| Crystal | Gap (eV) |
|---|---|
| CdAg | 0 |
| AgIO4 | 1.69 |
| AgGa0.5In0.5Se2 | 1.4 |
| CdAg2(PS3)2 | 2.49 |
| Ag3PS4 | 2.43 |
| AgMg3 | 0 |